ThAsSe is a metal, with no band gap. Ba₂InSbSe₅ is a semiconductor whose band gap is 1.92 eV. Sc₂Se₃'s band gap is 2.13 eV. For Tl₂CdGeSe₄, the band gap is approximately 1.71 eV. What is the band gap of Tl₄PbSe₃? It is 0.34 eV. MoSe₂ exhibits a band gap of about 1.1 eV. EuCdGeSe₄ is known to have a band gap of 2.25 eV. La₃Se₄ is metallic, so its band gap is 0 eV. For MnPSe₃, the band gap is approximately 2.27 eV. Eg(Li₃Ge₃Se₆) = 2.08 eV.